What is the bandgap of Zr2Ru3Si4? It has none, as it is a metal. ZrGe is a metal ($E_g$ = 0 eV). Zr3Ir has no bandgap: it is a metal. Another example is BaHf0.176Zr0.824S3, with a bandgap of about 1.88 eV. Zr3Tl is metallic, so its bandgap is 0 eV. It takes approximately 5.8 eV to lift an electron across the bandgap of ZrO2.